Forbidden gap
- Ba₅In₄Bi₅: 0 eV
- Rb₂InP₂S₇: 3.23 eV
- In0.82Ga0.18As: 0.54 eV
- indium sulfide (In₂S₃): 2.0 eV